Iron diphosphide (FeP₂) (Eg = 0.37 eV) is a narrow-gap material.

The accepted value for the bandgap of nickel phosphorus triselenide (NiPSe₃) is 1.2 eV.

Sodium tetrathiophosphate (Na₃PS₄)'s bandgap is approximately 4.05 eV.

The accepted value for the bandgap of lithium zinc thiophosphate is about 3.38 eV.

BaCd₂P₂ is a semiconductor. Its bandgap is around 1.46 eV.

The bandgap of nickel hexathiohypodiphosphate (NiPS₃) (1.6 eV) is narrower than that of Cs₄GeP₄Se₁₂ (2.0 eV).

Take the bandgap of cadmium germanium diphosphide to be 1.8 eV.

The bandgap of Cs₂SnP₂Se₆ is 2.06 eV.

Magnesium silicon phosphide is a semiconductor whose bandgap is around 2.03 eV.